The conduction band of (NH4)2PtI6 lies 1.36 eV above its valence band.

The band gap of Zr2.86N3.52O0.48 is 1.75 eV.